Measured properties

C2H3O2 (P21/c) | measured | lattice energy 130.3 kJ/mol